NdS is a metal, with no band gap.

NdGa2 is a metal, with no band gap.

NdCoAsO is a metal (Eg = 0 eV).

What is the band gap of RbNdTa2O7? It is around 4.54 eV.

For NdSF, the band gap is around 2.6 eV.

The band gap of NdZnAsO (1.9 eV) is narrower than that of KNb3O8 (3.7 eV).

The band gap of K4Nb6O17 is 3.3 eV.

Pb3Nb4O13 is known to have a band gap of approximately 2.95 eV.

NbGe2 has no band gap: it is a metal.